Table 8. Forbidden gap of some solids
Material	E_g (eV)
Tm2Fe3Si5	0
CeTmS3	1.3
TmTe	0.3
U2RhIn8	0
UAu2Si2	0
UPt3	0